CsCuCe2S6 has a band gap of around 2.0 eV. It takes 1.79 eV to lift an electron across the band gap of EuErCuSe3. How wide is the band gap in CuGa0.95In0.05Se2? It's 1.65 eV. MnCuSb has a band gap of 0 eV. It is a metal. The valence and conduction bands of Cu1.10Ga1.09Ge0.91S4 are separated by approximately 2.49 eV. What is the band gap of K2Cu2Sn2Se6? It is approximately 1.04 eV.